Reported measurements

Fe3.3Sn (P63/mmc, 5 K) | experimental | saturation moment per atom 1.826 μB
Rh2MnPb (Fm-3m) | experimental | saturation moment per atom 1.03 μB
Co1.4MnGa1.6 (F-43m, 5 K) | experimental | saturation moment per atom 0.1525 μB
Tb2InPd2 (P4/mbm, 2 K) | experimental | saturation moment per atom 3.82 μB